The band gap is 0 eV for Nb3B4, 0 eV for niobium indium carbide (Nb2InC), 0 eV for Nb2Ru3, 3.9 eV for La3NbO7, 0 eV for NbMg2, 0 eV for Nb2AsC, 0 eV for Nb3Sn2, 3.8 eV for Sr2GaNbO6, 4.2 eV for magnesium metaniobate and 1.8 eV for K7NbAs4.